Bi (R-3m, 300 K) | experimental | elastic constant C13 24.5 GPa
NaAl(SiO3)2 (C2/c) | experimental | elastic constant C13 71 GPa
Ca(HO)2 (P-3m1) | experimental | elastic constant C13 8.9 GPa
CaWO4 (I41/a, 4.2 K) | experimental | elastic constant C13 58.9 GPa
N2 (P63/mmc, 47.5 K) | experimental | elastic constant C13 1.274 GPa
Li2B4O7 (I41cd) | experimental | elastic constant C13 31.9 GPa
Ti (P6/mmm, 300 K) | experimental | elastic constant C13 60.8 GPa
KLiSO4 (P63, at room temperature, by ultrasonic measurement, on a single crystal) | experimental | elastic constant C13 22.4 GPa